Band gap
- CeOs4P12: 0.3 eV
- CeCo12B6: 0 eV
- CeAl3Ni2: 0 eV
- CeMg2Cu9: 0 eV
- CeMgZn2: 0 eV
- Ce2RhIn8: 0 eV
- Ce6Si4S17: 2.56 eV
- CePtSi2: 0 eV
- Ce7Rh3: 0 eV
- K2Ce(PO4)2: 2.46 eV